YAl2Si2 has a band gap of 0 eV. It is a metal. The band gap of Mn0.47Zn0.53SiN2 is around 3.8 eV. LaSi10 is a metallic conductor, and has no band gap. UPt2Si2 has a band gap of 0 eV. It is a metal.